Band gap
- Pr0.5Sr0.5MnO3: 0.3 eV
- BaCoSO: 1.3 eV